| Crystal | Energy gap (eV) |
|---|---|
| Sr2CoGe2S6O | 2.77 |
| SrPd2Ge2 | 0 |
| Sr2GeGa2S6O | 3.15 |
| Ba0.35Sr0.65Si2 | 1.15 |
| Sr2TaInO6 | 3.84 |
| SrPd2P2 | 0 |